Table 9. Band gap of some solids
Material	$E_g$ (eV)
AgMg	0
In2Cu0.9AgTe4	0.89